Band-gap energy
- RuS1.90: 1.25 eV
- ruthenium diselenide (RuSe2): 0.9 eV
- CeRuSi3: 0 eV
- RuSb2Te: 1.2 eV
- Mo4Ru2Se8: 1.3 eV
- LaRu4Sb12: 0 eV